Band-gap energy
- copper selenophosphate: 1.35 eV
- MgGa2Se4 (I-4): 2.96 eV
- Li2ZnGeSe4: 2.5 eV
- Hg3AsSe4I: 2.13 eV
- YCuOSe: 2.58 eV
- Na2ZnGe2Se6: 2.36 eV
- La2SnSe5: 1.65 eV
- Li2CdSnSe4: 2.2 eV
- BaHgGeSe4: 2.49 eV
- Tl2SnSe3: 1.3 eV